What is the band gap of LuFeO3? It is 2.06 eV. K2V3O8 (E_g = 0.5 eV) is a semiconductor. For LiTaO3, E_g = 4.7 eV. Li2WO4 (E_g = 4.1 eV) is a wide-gap material. Zr2.86N3.52O0.48 and PbO (tetragonal) have band gaps of 1.75 and 1.9 eV, respectively.